YbC6 has a bandgap of 0 eV. It is a metal. EuC4O4 has a 2.64 eV bandgap.